It takes 0.9 eV to lift an electron across the band gap of CuTlTe₂. TlInS₂ has a wider band gap (2.2 eV) than Tl0.8In0.8Sn0.2Se2 (1.79 eV). InTlSnS₄ is a semiconductor. Its band gap is around 1.8 eV. Tl₄PbSe₃ has a 0.34 eV band gap. With a band gap of approximately 2.19 eV, Tl₂In₂SeS₃ is a semiconductor.